Experimental results

[experimental] Sr0.985Ba0.007VO2.91 (Pm-3m, 293 K): unit cell = a = 3.844 Å
[experimental] C4H12F4O2S2Sn2 (P-1, 100 K): unit cell = a = 5.672 Å, b = 7.76 Å, c = 7.88 Å
[experimental] YbAl2Pd5 (I4/mmm, polycrystal): unit cell = a = 4.087 Å, c = 14.592 Å
[experimental] C16H18Br2N2NiO2S4 (P-1, 293 K): unit cell = 12.59 Å³ per atom
[experimental] RbO3 (P21/c, 248 K): unit cell = b = 6.03 Å
[experimental] H4PbC6S2 (P21/c, 293 K): unit cell = 13.05 Å³ per atom
[experimental] Mn2.96Sn1.04 (P63/mmc, film, 10 nm, (0001) face): unit cell = a = 5.691 Å, c = 4.534 Å
[experimental] V2CuO6 (P-1): unit cell = a = 3.543 Å